Table 3. Bandgap of some solids
Material	$E_g$ (eV)
Cu₂ZnGeS₄ (orthorhombic)	2.1
Sr₂InO₃CuSe	1.88
C₁₆H₂₄Br₂Cl₂CuN₂	2.09
CuIn₅S₈	1.3
Cu₂Sn₃S₇	0.93
Cu₂Lu	0
GaCuO₂ (Pna21)	1.47
CuAl0.5Ga0.5O2	2.84
Cu₃AsS₄	1.24
Cu₆Ge₆O₂₄H₁₂	3.76